Measured properties

Experiment gives CO2 (Pa-3, with the vibrations' calculated share taken off, from the sublimation enthalpy) a lattice energy of 28 kJ/mol.